Ti2InN
Band-gap energy: 0 eV

GaInO3
Band-gap energy: 3.3 eV

Hg3In2Te6
Band-gap energy: 0.72 eV

InI3 (P21/c)
Band-gap energy: 2.71 eV